The conduction band of CsSn0.66Ge0.34Br3 lies 1.9 eV above its valence band.

Another example is caesium oxide (Cs₂O), with a band gap of approximately 2.0 eV.

Cs2SnCl5.6Br0.4 has a 3.87 eV band gap.

The band gap of caesium bismuthide (Cs₃Bi) is 0.5 eV.